Table 8. Band gap of some solids
Material	Eg (eV)
gadolinium fluorosulfide	2.53
NaSb₃F₁₀	5.0
Sn₃PO₅F	3.62
lithium fluoride (LiF)	13.7
LaS0.108Se0.892F	2.23
LaFS0.51Se0.49	2.35
lead chloride fluoride (PbClF)	5.2
NdSF	2.6
LaFS0.11Se0.89	2.23
KSF (K₂SiF₆)	9.6